Gap
- Co₃Si: 0 eV
- CoSb₂: 0.17 eV
- Cr₂S₃: 0.9 eV
- CrNbO₄: 2.39 eV
- Cr₅Ru₃: 0 eV
- CrB: 0 eV
- LaCrSb₃: 0 eV
- CrSb₂: 0.16 eV
- Cs₂Cr₃As₃: 0 eV
- CdCr₂S₄: 1.6 eV